The band gap of LuB2Ru3 is 0 eV, as it is metallic. The accepted value for the band gap of lithium metaborate is about 7.56 eV.